Values from experiment

As measured, Ni (Fm-3m, 303 K) is found to have an elastic constant C12 of 143 GPa. As measured, Mo (Im-3m, 300 K) is found to have an elastic constant C12 of 158 GPa. As measured, Tb (P63/mmc, 295 K) is found to have an elastic constant C12 of 24 GPa. Fe0.56Ni0.44 (Fm-3m) was studied experimentally, and its elastic constant C12 equals 142 GPa. As measured, Cu0.9Au0.1 (Fm-3m) is found to have an elastic constant C12 of 131 GPa. As measured, W (Im-3m, 298 K) is found to have an elastic constant C12 of 205 GPa. Pb (Fm-3m, 300 K) was studied experimentally, and its elastic constant C12 equals 42 GPa. As measured, Tl (Im-3m, at 523 K, by inelastic neutron scattering) is found to have an elastic constant C12 of 39 GPa. As measured, InPS4 (I-4) is found to have an elastic constant C12 of 8.9 GPa. Mn3Ge (P63/mmc, hexagonal) was studied experimentally, and its elastic constant C12 equals 40 GPa. As measured, Ge2Sb2Te5 (Fm-3m, polycrystal) is found to have an elastic constant C12 of 7 GPa. Ga2O3 (C2/m) was studied experimentally, and its elastic constant C12 equals 119 GPa.